compound, source, value [1e-3 eV/GPa]
"CaMoO4 (I41/a): Initial pressure coefficient dEg/dP of the direct band gap of scheelite CaMoO4: the linear term of a quadratic fit from 0 to 13.9 GPa, Eg = 4.50 - 0.008 P + 0.00019 P^2 (eV, GPa). Negative means that the gap narrows on compression", experimental, -8